formula	unit cell (measured)
SrSn (Cmcm)	a = 5.06 Å, b = 12.04 Å, c = 4.49 Å, 34.3 Å³ per atom
C11H13ClN2O (P-1, 296 K)	9.9 Å³ per atom
CsH5I2O6F4 (P21/c, 296 K)	13.7 Å³ per atom
SmNiAsO (P4/nmm, powder, 295 K)	a = 4.03 Å, c = 8.02 Å
ZnH5C3N5O3 (Cc, 296 K)	9.6 Å³ per atom
LiZn (Fd-3m)	a = 6.22 Å
Ti0.93Si0.07N (Fm-3m, film)	a = 4.23 Å
Mn3Ga (Fm-3m, 10 nm)	a = 3.76 Å
CaHCl (P4/nmm, powder)	c = 6.84 Å
C7H7MgNO6 (C2/c, 100 K)	9.5 Å³ per atom
NaAlSi2O6 (C2/c, 73 K)	10.0 Å³ per atom
TaS2 (P63/mmc, film, 1 layer)	a = 3.3 Å
Mn0.65Ge1.07Bi1.99Te5 (P-3m1)	a = 4.29 Å, c = 17.26 Å
C2H6AlBr3Te (Pbcm, 100 K)	a = 6.56 Å, b = 13.4 Å, c = 10.72 Å
C8H6FNO (P21, 180 K)	10.2 Å³ per atom
Cu2.09Zn1.06Ge0.95Se4 (I-4)	a = 5.61 Å, c = 11.04 Å
Fe0.8Ni0.2Se (P4/nmm)	a = 3.77 Å, c = 5.49 Å
C14H12F4I2N2 (P21/c, 123 K)	a = 11.06 Å, b = 5.7 Å, c = 14.01 Å
C3H2ON (P-1, 100 K)	10.4 Å³ per atom
Ga2MoSe2O10 (Pnma, 293 K)	a = 8.74 Å, b = 6.01 Å, c = 15.02 Å, 13.2 Å³ per atom
CaFeAsF (Cmme, powder, orthorhombic, 2 K)	a = 5.51 Å, b = 5.48 Å, c = 8.58 Å
Ca3PN (Pnma, powder)	a = 6.71 Å, b = 9.45 Å, c = 6.66 Å
SrNiSn3 (I4mm)	a = 4.74 Å, c = 10.88 Å, 24.4 Å³ per atom
Ni3Se4 (Fd-3m)	a = 9.94 Å
Ba2Nb5O9 (P4/mmm)	a = 4.17 Å, c = 12.23 Å, 13.3 Å³ per atom
RbTbS2 (R-3m)	a = 4.08 Å, c = 22.87 Å
C7H10O5 (P1, 6-layer polytype, 100 K)	a = 5.04 Å, b = 5.4 Å, c = 7.59 Å
Na2Ca3Ta2O9 (R32, 293 K)	a = 5.7 Å, c = 23.52 Å, 13.8 Å³ per atom
BaFe2Se2O (Pmmn, powder, 275 K)	a = 4.13 Å, b = 9.85 Å, c = 6.72 Å
Cs2Se3 (Cmc21)	a = 8.02 Å, b = 11.41 Å, c = 8.28 Å, 37.9 Å³ per atom
K2LiAlF6 (R-3m)	a = 5.62 Å, c = 27.58 Å, 12.6 Å³ per atom
LuCo2 (Fd-3m)	a = 7.12 Å, 15.1 Å³ per atom